The accepted value for the gap of Al0.9In1.1Se3 is about 2.3 eV. Al2La is a metal ($E_g$ = 0 eV). What is the gap of silver aluminium sulfide? It is 3.13 eV. The gap of Al2Pt is 0 eV, as it is metallic. AgAl0.2Ga0.8O2 and aluminium fluoride have gaps of 2.31 and 11.0 eV, respectively. How wide is the gap in Al2SiO5? It's 9.4 eV. Consider zinc thioaluminate, which has a gap of about 3.42 eV. AlSnBO4 is a wide-gap material with a gap of 3.73 eV. Al(FeB)2 is a metallic conductor, and has no gap.